Forbidden gap
- Sr2F2Bi0.667S2: 1.85 eV
- Sr3.00N0.92O0.060Sb1.00: 1.15 eV
- Sr₃Ti₂O₇: 3.2 eV
- strontium selenide (SrSe): 3.81 eV